Measured properties

- Cr2FeS4 (Fd-3m, polycrystal): Ferrimagnetic ordering (Néel) temperature of FeCr2S4 with no intended Fe vacancies (x = 0), the reference for an Fe-deficient Fe1-xCr2S4 series: value (lab-measured) 172 K
- Sr(FeAs)2 (I4/mmm): Temperature of the tetragonal (I4/mmm) to orthorhombic structural transition on cooling SrFe2As2 that holds about 0.3 at.% Sn (about 0.015 Sn per formula, site not determined); the source quotes 205 K for Sn-free polycrystals: value (lab-measured) 198 K
- NaN3 (R-3m): Transition temperature at ambient pressure between rhombohedral R-3m NaN3 (stable above it) and monoclinic C2/m NaN3 (stable below it); a weakly first-order elastic transition with shear and tilting of the azide ions: value (lab-measured) 292.2 K
- LaCrO3 (Pm-3m, powder): Néel temperature of G-type antiferromagnetic order (spins along the hexagonal c axis) in the rhombohedral R-3c phase of LaCrO3, stabilised by a pressure of 6.59 GPa: value (lab-measured) 375 K
- NaFeAs (P4/nmm): Approximate temperature of the tetragonal-to-orthorhombic structural transition, with 1.4% of the Fe in NaFeAs replaced by Co (Co lowers it): value (lab-measured) 33 K
- MnPPt5 (P4/mmm): Néel temperature of the canted A-type antiferromagnetic order with no P replaced by As (x = 0, MnPt5P): value (lab-measured) 188 K
- Mn3Ga (P63/mmc, polycrystal): Temperature of the ferromagnetic to antiferromagnetic transition on cooling in hexagonal Mn2.9Ga with Fe replacing 40% of the Mn (not Ga); Fe lowers the antiferromagnetic ordering temperature: value (lab-measured) 150 K
- Mn3Ga (P63/mmc, film, 40 nm, (0001) face): Neel temperature (non-collinear triangular antiferromagnetic order) of a 40 nm (0001) film of hexagonal Mn3Ga, uncertainty 10 K; unchanged within error from the roughly 480 K known for the compound. One thickness only: value (lab-measured) 485 K
- TaSe2 (R3m, 3-layer polytype): Superconducting transition temperature of 3R-TaSe2 under 2 GPa of hydrostatic pressure (approximate); it rises monotonically to this value from about 2.8 K at ambient pressure: value (lab-measured) 3.1 K
- Cr2CdO4 (Fd-3m): Néel temperature of CdCr2O4: below it the Cr spins order antiferromagnetically in an incommensurate spiral, wave vector (0, 0.09, 1), at a first-order transition that also elongates the cubic cell along c: value (lab-measured) 7.8 K
- MgB2 (P6/mmm, polycrystal): Fall of the superconducting transition temperature when 10% of Mg (nominal) is replaced by Zn, relative to an undoped Mg-deficient sample (positive = lower Tc): value (lab-measured) 0.2 K
- Ba3Cr2O8 (R-3m, powder): Antiferromagnetic exchange constant within the Cr5+ dimers (J/kB, positive = antiferromagnetic) with about a quarter of the Ba replaced by Sr (Ba3-xSrxCr2O8, x about 0.75): it falls to 18 K from 25 K in pure Ba3Cr2O8: value (lab-measured) 18 K
- Al2CuO4 (Fd-3m, nanostructure): Approximate temperature of the peak in zero-field-cooled magnetization (100 Oe) of CuAl2O4 with 30% of the Cu replaced by Fe (Fe0.3Cu0.7Al2O4); no hysteresis loop is seen, and spin-glass freezing was not established: value (lab-measured) 10 K
- CsCoCl3 (P63/mmc): Lower magnetic transition temperature (to complete three-dimensional order of the antiferromagnetic Ising chains) with which the Mossbauer spectra of CsCoCl3 with 1% of the Co replaced by 57Fe are consistent; it is the accepted value for undoped CsCoCl3, so no shift by Fe is reported: value (lab-measured) 8.5 K
- FeSi (P213, film, 10 nm, (111) face): Approximate ferromagnetic ordering temperature of the surface layer of a 10 nm FeSi(111) film capped with MgO; the film's interior, like bulk FeSi, does not order: value (lab-measured) 200 K
- Zn (P63/mmc): Temperature at which hcp zinc was seen to melt on heating under a pressure of 5.7 GPa (the temperature itself, not a shift; it is above the ambient-pressure melting point): value (lab-measured) 953 K
- Fe (Im-3m): Chemical order-disorder temperature of Fe with 50 at% Co: the disordered bcc (A2) solid solution orders into the CsCl-type (B2) arrangement below about this temperature: value (lab-measured) 1004 K
- GdSb (Fm-3m, film, 4 nm, (001) face): Néel temperature (antiferromagnetic order) of a 4 nm thick, lattice-matched, AlOx-capped GdSb (001) film; it is slightly lower than in a 10 nm film: value (lab-measured) 24.55 K
- NiO (R-3m, powder): Néel temperature (antiferromagnetic order) of Ni-deficient NiO with about 7.2% excess oxygen, which the authors assign to Ni vacancies. It is 50 K lower than the 530 K of their stoichiometric powder measured the same way. The oxygen excess is the titration value given in a later chapter on the same samples; crystallite size also differs between the two: value (lab-measured) 480 K
- InNi3 (P63/mmc): Curie-Weiss temperature of the paramagnetic susceptibility with the field along c (negative means net antiferromagnetic interactions; not an ordering temperature, as the crystal doesn't order): value (lab-measured) -50 K
- Sr3NbFe3(SiO7)2 (P321, powder): Curie-Weiss temperature of paramagnetic Sr3NbFe3Si2O14, from chi = C/(T - theta); negative means that the net exchange between Fe3+ spins is antiferromagnetic (not an ordering temperature): value (lab-measured) -242 K
- GdMnSi (P4/nmm, polycrystal): Curie temperature (onset of spontaneous magnetisation) of GdMn0.6Fe0.4Si, ferrimagnetic GdMnSi with 40% of its Mn replaced by Fe; up from 316 K without Fe: value (lab-measured) 335 K
- Fe2O3 (R-3c): Approximate temperature up to which the small net (weakly ferromagnetic) moment persists in corundum-type FeVO3, that is Fe2O3 with half of the Fe replaced by V: value (lab-measured) 445 K
- CuGeO3 (Pmma): Neel temperature (long-range antiferromagnetic order, coexisting with spin-Peierls dimerization) of CuGeO3 with 1.7% of the Cu replaced by Mg: value (lab-measured) 2.4 K